Consider La₅As₂S₉Cl₃, which has a bandgap of about 2.87 eV. For ErMo₆S₈, the bandgap is zero.